Table 1. Forbidden gap of some solids
Material	E_g (eV)
Mg(ScS₂)₂	3.0
silver orthothioarsenite	2.0
TlBiP₂S₆	1.81
Rb₂AgPS₄	2.6